The band gap in Cd0.95Mn0.05Te amounts to around 1.66 eV. K₂Cd₂Te₃'s band gap is 1.93 eV. CdSe (Eg = 1.74 eV) is a semiconductor. CdSnAs₂ exhibits a band gap of approximately 0.26 eV.